Table 3. Bandgap of some solids
Material	$E_g$ (eV)
CdSe	1.74
Cd0.9766Zn0.0234Te	1.51
Sr2CdGe2OS6	3.13
EuCdGeSe4	2.25
CdSiO3	5.1
Ce2PdIn8	0